{"formula": "YFe3 (R-3m): Co fraction x on the Fe sites of Y(Fe1-xCox)3 at which the 57Fe magnetic hyperfine field (an indirect gauge of the Fe moment, not the magnetisation) is greatest: it rises from YFe3 to this maximum in Slater-Pauling fashion and falls strongly towards high Co content (x from 0 to 0.99, measured at 77 K and 293 K)", "source": "lab-measured", "value [Co fraction x in Y(Fe1-xCox)3]": 0.4}